Laboratory data

- Mg2SiO4 (Pnma, 291 K): Shift of forsterite's 966 cm-1 Ag Raman mode (antisymmetric Si-O stretch) per kbar of hydrostatic pressure at 291 K; positive means the frequency rises: value (lab-measured) 0.501 cm-1/kbar
- Si (Fd-3m): Initial (zero-pressure) hydrostatic-pressure slope dω/dP of the zone-centre optical (Raman) phonon of bulk crystalline Si, the linear term of a quadratic fit; positive means the frequency rises under compression (±0.03): value (lab-measured) 0.52 cm-1/kbar
- InSe (R3m, 3-layer polytype): Pressure coefficient dω/dP of the polar LO phonon (211 cm-1 at ambient pressure) under hydrostatic pressure (positive: the mode stiffens): value (lab-measured) 0.36 cm-1/kbar